Measured properties

composition	elastic constant C12 (experimental) [GPa]
NaF (Fm-3m, 300 K)	24.59
SiO2 (P3221, at 303 K, by resonant ultrasound spectroscopy, on single crystals)	6.87